| Crystal | $E_g$ (eV) |
|---|---|
| Ba₂InSbSe₅ | 1.92 |
| Cu2.07Zn1.06Ge0.86Si0.10Se4 | 1.36 |
| Cs₆Sn₂Se₄(PSe₅)₂ | 2.09 |
| copper germanium selenide | 0.78 |
| Rb₃AuP₂Se₈ | 2.22 |
| europium(II) selenide | 1.8 |